Laboratory data

compound, source, unit cell
GaFeNiO4 (Fd-3m), lab-measured, a = 8.3 Å
"LuP3O9 (I-43d, 296 K)", lab-measured, "a = 14.69 Å, 15.2 Å³ per atom"
BiMo2O10 (P21/m), lab-measured, 15.0 Å³ per atom
Fe2Pt3 (Fm-3m), lab-measured, a = 3.85 Å
"C8H8Hg2O4S (P21/m, 293 K)", lab-measured, 12.1 Å³ per atom
LaMgRh (Pnma), lab-measured, "a = 7.6 Å, b = 4.2 Å, c = 17.03 Å, 22.6 Å³ per atom"
WS1.8Se0.2 (P63/mmc), lab-measured, a = 3.17 Å
"BaMn2As2 (I4/mmm, powder, tetragonal ThCr2Si2-type, 300 K)", lab-measured, "a = 4.17 Å, c = 13.47 Å"